The accepted value for the band gap of RbWTaO₆ is approximately 3.8 eV. Another example is bismuth cobaltite, with a band gap of approximately 1.7 eV.